Zr0.75Nb0.25B2 is a metal ($E_g$ = 0 eV). GaZr2 is a metal, with no energy gap. For Zr3Al3C5, the energy gap is zero. The energy gap in BaZr0.84Fe0.16O3 amounts to about 3.0 eV. ZrSe3 has a 1.1 eV energy gap. What is the energy gap of Zr2Al? It has none, as it is a metal. Another example is BaHf0.64Zr0.36S3, with an energy gap of 1.96 eV. The energy gap in BaZrS3 amounts to about 1.81 eV. BaHf0.176Zr0.824S3 and BaZrN2 have energy gaps of 1.88 and 1.97 eV, respectively.